SrSn0.8Al0.2O3
Gap: 4.0 eV

zinc aluminum sulfide
Gap: 3.42 eV

Al23O27N5
Gap: 6.2 eV

CeAuAl3
Gap: 0 eV

silver aluminate (AgAlO2)
Gap: 2.95 eV

CuAlGeSe4
Gap: 2.25 eV

TaNi2Al
Gap: 0 eV

vanadium trialuminide (VAl3)
Gap: 0 eV

Ga0.25Al0.75As
Gap: 2.0 eV

Ca3AlSb3
Gap: 0.65 eV